The forbidden gap of CeFe₂Ge₂ is 0 eV, as it is metallic.

K₂Ce(PO₄)₂ is a semiconductor. Its forbidden gap is about 2.46 eV.